UPt4Ge12 has no band gap: it is a metal.

UPt5 is a metallic conductor, and has no band gap.

What is the band gap of UGe3? It has none, as it is a metal.

CdTm2S4 possesses a band gap of 2.4 eV.

How wide is the band gap in Tm(IO3)3? It's about 4.1 eV.

TmIn3 is metallic, so its band gap is 0 eV.